Values from experiment

[experimental] K(CoSe)2 (I4/mmm, from the anisotropy of the magnetisation, on a single crystal): direction of the moments = in the basal plane
[experimental] CeTe2 (P4/nmm, below 4.3 K, by neutron diffraction, on a powder): direction of the moments = along c
[experimental] LaCo2P2 (I4/mmm, by magnetisation measurements, on a single crystal): direction of the moments = along a
[experimental] Co2Si2Yb (I4/mmm, of the Yb moments, at 0.43 K, by neutron diffraction, on a powder, for Yb): direction of the moments = along [110]
[experimental] SmRh2Si2 (I4/mmm, of the Sm moments, for Sm): direction of the moments = in the basal plane
[experimental] Sr3Fe2O5Br2 (I4/mmm, at 2 K, by neutron diffraction, on a powder): direction of the moments = in the basal plane
[experimental] MoOPO4 (P4/n, at 5 K, by neutron diffraction, on a single crystal): direction of the moments = along c
[experimental] Mn3Pt (Pm-3m, in a triangular pattern): direction of the moments = in the (111) plane
[experimental] EuTiO3 (I4/mcm, of the Eu moments, at 2 K, by resonant x-ray scattering, on a single crystal, for Eu): direction of the moments = along [110]
[experimental] TbInAu (P-62m, at 1.5 K, by neutron diffraction, on a polycrystal): direction of the moments = in the basal plane
[experimental] EuFe2P2 (I4/mmm, of the Eu moments, tilted from it by about 20°, at 5 K, by Mössbauer spectroscopy, on a polycrystal, for Eu): direction of the moments = nearly along c
[experimental] TiFeO3 (R-3, with a small tilt of about 2°): direction of the moments = along c
[experimental] Sc(FeGe)6 (P6/mmm, at low temperatures, from the magnetic susceptibility's anisotropy, on a single crystal): direction of the moments = along c
[experimental] TbNi2Si2 (I4/mmm, of the Tb moments, at 4.2 K, by neutron diffraction, on a polycrystal, for Tb): direction of the moments = along c
[experimental] Cs(MnP)2 (I4/mmm, at 3.5 K, by neutron diffraction, on a powder): direction of the moments = along c
[experimental] EuAuSb (P63/mmc, at 1.6 K, by neutron diffraction, on a single crystal): direction of the moments = in the basal plane
[experimental] SrFeO2 (P4/mmm, at 293 K, by neutron diffraction, on a powder): direction of the moments = in the basal plane
[experimental] TbSe (Fm-3m, at 4.2 K, by neutron diffraction): direction of the moments = along [111]
[experimental] EuZn2As2 (P-3m1, at 4 K, by neutron diffraction, on a single crystal): direction of the moments = in the basal plane
[experimental] Ba2FeSbS5 (Pnma, at 2 K, by neutron diffraction, on a powder): direction of the moments = along the shortest axis, of 8.83 Å
[experimental] Co3Sn2S2 (R-3m, at 15 K, by neutron diffraction and polarimetry, on a single crystal): direction of the moments = along c
[experimental] DyAgSb2 (P4/nmm, at 2 K, from the angular dependence of magnetisation, on a single crystal): direction of the moments = along [110]
[experimental] KNiF3 (Pm-3m): direction of the moments = along [100]
[experimental] SmMn2Ge2 (I4/mmm, at 2 K, by magnetometry, on a single crystal): direction of the moments = in the basal plane